Another example is CeCd₃P₃, with a band gap of about 0.75 eV. AgZnPS₄ has a band gap of approximately 2.76 eV. With a band gap of about 1.27 eV, Na₃In₂P₃ is a semiconductor. What is the band gap of KPAuSe₃? It is 1.93 eV.